RbVO₃ ($E_g$ = 3.1 eV) is a wide-gap material. PbFe0.5Nb0.5O3 possesses a gap of approximately 2.67 eV.